| Compound | E_g (eV) |
|---|---|
| RhTa | 0 |
| Li3TaO4 | 4.65 |
| YTaN2O | 2.1 |
| SnTa3 | 0 |